How wide is the band gap in Cu2ZnSnS1.84Se2.16? It's 1.27 eV.

With a band gap of around 1.07 eV, SnZrSe3 is a semiconductor.

NbSn2 is metallic, so its band gap is 0 eV.

SnI2(O3F)2 ($E_g$ = 4.08 eV) is a wide-gap material.